PdPb2 (I4/mcm, by heat capacity, on a single crystal) was studied experimentally, and its Sommerfeld coefficient equals 6.3 mJ/(mol K²). NaAg2 (Fd-3m, corrected for about 5 wt% of silver impurity, from the low-temperature heat capacity, on a polycrystal) was studied experimentally, and its Sommerfeld coefficient equals 2.7 mJ/(mol K²). As measured, Li2Pt3B (P4332, from the heat capacity) is found to have a Sommerfeld coefficient of 9.6 mJ/(mol K²). LaNiC2 (Amm2, from 3.5 to 20 K, from the heat capacity, on a polycrystal) was studied experimentally, and its Sommerfeld coefficient equals 7.7 mJ/(mol K²). As measured, LaNiSn (Pnma, at low temperatures, from the heat capacity) is found to have a Sommerfeld coefficient of 11 mJ/(mol K²). LaNi2Ge2 (I4/mmm, from 2.93 to 6.41 K, from the heat capacity, on a polycrystal) was studied experimentally, and its Sommerfeld coefficient equals 12 mJ/(mol K²). As measured, FeGa5U (P4/mmm) is found to have a Sommerfeld coefficient of 37 mJ/(mol K²). ScS (Fm-3m, below 9 K, from the specific heat, on a polycrystal) was studied experimentally, and its Sommerfeld coefficient equals 5.2 mJ/(mol K²).